Lu0.5Dy0.5VO4's gap is about 3.64 eV. The gap in LuMnO3 amounts to 1.1 eV. LuRh5 is a metal (E_g = 0 eV). What is the gap of LuB2C2? It has none, as it is a metal. Ge13Lu3Ru4 is a metal, with no gap. Lu2SiO5 has a gap of around 6.6 eV. How wide is the gap in Cd(LuS2)2? It's 2.5 eV. The conduction band of Lu2S3 lies about 3.18 eV above its valence band. Lu0.5Yb0.5VO4 has a gap of about 3.66 eV. With a gap of 3.8 eV, LuVO4 is a wide-gap material.